The accepted value for the bandgap of (NH4)2PtI6 is approximately 1.36 eV. PtS (Eg = 0.64 eV) is a semiconductor. For PuPt2In7, the bandgap is zero. BiPt is a metal (Eg = 0 eV). UPt4Ir has no bandgap: it is a metal. BaPt4Ge12 has no bandgap: it is a metal. YPtSb is characterized by a bandgap of 0.16 eV. PtCoO2 has a bandgap of 0 eV. It is a metal. The accepted value for the bandgap of Li2PtO3 is 2.3 eV. UPt4Au is a metal, with no bandgap.